It takes 1.4 eV to lift an electron across the band gap of Pb7Sb8S19.

The accepted value for the band gap of RbPb2Br5 is 3.51 eV.

How wide is the band gap in lead(IV) oxide (PbO2)? It's 1.7 eV.

V3Pb is a metal (Eg = 0 eV).

Nb3Pb has a band gap of 0 eV. It is a metal.

Another example is lead thiohypodiphosphate (Pb2P2S6), with a band gap of approximately 2.57 eV.

CsPbPSe4 is a semiconductor with a band gap of 2.08 eV.

For CsPbBr0.9Cl2.1, the band gap is about 2.72 eV.

The accepted value for the band gap of Pb4SeBr6 is around 1.6 eV.

AuPb3 is a metal (Eg = 0 eV).